Nb₂Be₁₇ is a metallic conductor, and has no band gap. Be₂₂Tc is a metal, with no band gap. Cd0.97Be0.03Te is a semiconductor. Its band gap is 1.61 eV. BeGeN₂ is characterized by a band gap of around 4.9 eV. The band gap of NbBe₁₂ is 0 eV, as it is metallic. Take the band gap of BeS to be 5.5 eV.